SrCdGeS4's band gap is about 2.6 eV. Cu2GeS3 is characterized by a band gap of 1.59 eV. SrGe3 is metallic, so its band gap is 0 eV. ZnGeN2 is a wide-gap material with a band gap of 3.3 eV. How wide is the band gap in EuCdGeSe4? It's 2.25 eV. Sr2MnGe2O7 has a band gap of 3.5 eV.